Values from experiment

compound & method & value [meV/GPa] \\
\hline
InN (P63mc): Hydrostatic pressure coefficient of the band-edge photoluminescence energy of wurtzite InN with 3.6e17 electrons per cm3, approximate (positive: emission energy rises on compression) & experiment & 27 \\
YVO4 (I41/amd): Slope of the direct band gap of zircon-type YVO4 with hydrostatic pressure (not uniaxial stress), dEg/dP, from ambient pressure up to the transition to scheelite near 7.4 GPa; positive means the gap widens under compression & experiment & 18.7 \\